Li2PtO3 is known to have a band gap of around 2.3 eV. PtSn is a metal (E_g = 0 eV). The band gap of PtGa2 is 0 eV, as it is metallic. The band gap of SrPt2 is 0 eV, as it is metallic. For Cs2PtI6, E_g = 1.3 eV. PtCo is a metallic conductor, and has no band gap. PtTe is metallic, so its band gap is 0 eV. SrPt4Ge12 has no band gap: it is a metal. CePtSi is a metal (E_g = 0 eV). PuPt2 has a band gap of 0 eV. It is a metal.